The forbidden gap in SnS0.8Se1.2 amounts to around 1.53 eV.

SnS1.76Se0.24 ($E_g$ = 1.95 eV) is a semiconductor.

Lead(II) sulfide (PbS) exhibits a forbidden gap of around 0.41 eV.

The valence and conduction bands of Ce₂SiS₅ are separated by 2.34 eV.

Ba₃Zr₂S₇'s forbidden gap is about 1.28 eV.

Copper tantalum sulfide (Cu₃TaS₄) has a 2.75 eV forbidden gap.

For TlNi₂S₂, the forbidden gap is zero.

Lanthanum monosulphide (LaS) is metallic, so its forbidden gap is 0 eV.

RbCuTeS₃ is a semiconductor whose forbidden gap is approximately 1.95 eV.

Palladium monosulfide (PdS)'s forbidden gap is about 1.6 eV.